| composition | elastic constant C44 [GPa], lab-measured |
|---|---|
| Fe81.23Ga18.6C0.17 (Im-3m) | 124.7 |
| Fe2SiO4 (Pnma) | 46.5 |
| LiCl (Fm-3m, 300 K) | 24.9 |
| Mo5Si3 (I4/mcm) | 110 |
| Fe3Al (Fm-3m) | 138 |
| HgBr (I4/mmm) | 7.5 |
| Cs2AgBiCl6 (Fm-3m, 293 K) | 8.55 |
| V3Ge (Pm-3n, 4.2 K) | 72.3 |